| Compound | Band gap (eV) |
|---|---|
| Cs₃Sb | 1.6 |
| CsAgSe₄ | 1.63 |
| Cs₂TiBr₆ | 1.8 |
| CsVO₃ | 3.1 |
| Cs3Bi0.8Sb1.2Br9 | 2.45 |
| Cs₂PdBr₆ | 1.6 |
| CsInTe₂ | 2.16 |
| Cs₂ZnGe₃S₈ | 3.32 |
| CsEuAsS₃ | 2.0 |
| Cs2NaY0.997Ce0.003Br6 | 6.16 |